{"formula": "In6Se7 (P21)", "source": "experimental", "unit cell": "25.6 Å³ per atom"}
{"formula": "C12H12N2O8U (P-1, 210 K)", "source": "experimental", "unit cell": "10.2 Å³ per atom"}
{"formula": "Nd2Zn5Sn (Cmcm, 200 K)", "source": "experimental", "unit cell": "a = 4.45 Å, b = 16.51 Å, c = 9.07 Å, 20.8 Å³ per atom"}
{"formula": "BaTeO4 (P21/c, 295 K)", "source": "experimental", "unit cell": "16.7 Å³ per atom"}